[measured] Mg (P63/mmc, powder, 300 K): Pressure at which bcc Mg begins to revert to hcp on decompression at room temperature: value = 44.9 GPa
[measured] MgZn2O3 (P63mc, film): Hydrostatic pressure at which wurtzite Mg0.3Zn0.7O starts to transform to the rock-salt phase, on compression at room temperature: value = 7.8 GPa
[measured] TiO2 (I41/amd): Hydrostatic pressure at which single-crystal anatase transforms to the orthorhombic alpha-PbO2 structure on compression at room temperature (observed onset, between 4 and 5 GPa, not the equilibrium boundary): value = 4.5 GPa
[measured] CsPb2Cl5 (I4/mcm, powder): Zero-pressure bulk modulus B0 = -V dP/dV (uncertainty 4 GPa), from one third-order Birch-Murnaghan fit of cell volume against pressure over the whole tetragonal range, to about 4.7 GPa (assigned I4/mcm to 1.27 GPa and I4/m above): value = 14 GPa